Table 4. Band gap of some solids
Material	E_g (eV)
CsSbS6	2.25
Cs3Sb0.96Bi1.04Cl9	2.83